With a band gap of 3.5 eV, BaSrZnWO₆ is a wide-gap material.

CsOs₂O₆ is a metal, with no band gap.

CaTiO₃ is a wide-gap material. Its band gap is 3.5 eV.

Bi₂Ti₂O₇'s band gap is 3.0 eV.

The conduction band of Lu0.5Er0.5VO4 lies 3.68 eV above its valence band.

SmTaO₄ is characterized by a band gap of around 3.68 eV.

The conduction band of Y₂O₂S lies 4.7 eV above its valence band.

CsH₃(SeO₃)₂ has a wider band gap (4.77 eV) than Li₃VO₄ (3.87 eV).

Ca₂InSbO₆ has a band gap of 4.5 eV.